FeCo has a band gap of 0 eV. It is a metal. FeGe2 is a metallic conductor, and has no band gap. LaFe4Sb12 has no band gap: it is a metal. With a band gap of about 0.12 eV, EuCu3Fe4O12 is a narrow-gap material. Er(FeGe)2 is a metal, with no band gap. What is the band gap of Fe2O3? It is 2.2 eV. Consider Ca2FeOsO6, which has a band gap of 1.2 eV. For NaF, E_g = 11.5 eV. KSrCO3F has a 6.36 eV band gap. With a band gap of about 2.35 eV, LaFS0.51Se0.49 is a semiconductor.